Laboratory data

As measured, H16C6O3 (P2/c, 90 K) is found to have a unit cell of 8.24 Å³ per atom.
As measured, NiI2 (P-3m1, film, 1 layer) is found to have a unit cell of a = 3.85 Å.
As measured, Co2CuS4 (Fd-3m) is found to have a unit cell of a = 9.464 Å, 15.14 Å³ per atom.
As measured, NiSi (Pmmn, powder) is found to have a unit cell of c = 4.698 Å.
H12PdC6N2O4 (P-1, 123 K) was studied experimentally, and its unit cell equals 8.60 Å³ per atom.
As measured, As2O3 (P21/c, 100 K) is found to have a unit cell of 16.25 Å³ per atom.
As measured, ZnP2H18C4N2O9 (P-1, 295 K) is found to have a unit cell of 8.90 Å³ per atom.
TaCo2B3 (Pnma) was studied experimentally, and its unit cell equals a = 5.363 Å, b = 3.241 Å, c = 12.412 Å.